Some typical values of the band gap are 2.94 eV for Ca₂PbO₄, 1.64 eV for Pb₂As₂S₅, 2.4 eV for Pb0.9Cd0.1I2, 1.48 eV for Pb₉Sb₂₂S₄₂, 0.29 eV for Pb₇Bi₄Se₁₃, 2.35 eV for Tl₄PbI₆, 0 eV for Pb₄Pt, 2.47 eV for PbBiO₂Br, 1.38 eV for Pb₁₄As₆S₂₃ and 2.3 eV for PbFe₁₂O₁₉.